The conduction band of BiI lies about 0.14 eV above its valence band.

BiBr0.5I0.5 has a 0.1 eV band gap.

Take the band gap of GdBi2ClO4 to be around 2.34 eV.

Bi3TiNbO9 is a wide-gap material whose band gap is about 3.1 eV.